Band gap
- BaHgSnSe4: 1.98 eV
- LuPd2Sn: 0 eV
- SnS1.74Se0.26: 1.92 eV
- CsSnBr2Cl: 2.1 eV